Measured properties

## FeCuO2 (R-3m): Mn fraction x on the Fe site of CuFe1-xMnxO2 above which the rhombohedral delafossite structure (R-3m) gives way to monoclinic crednerite (C2/m)
Measured results
value: 0.4 Mn per formula unit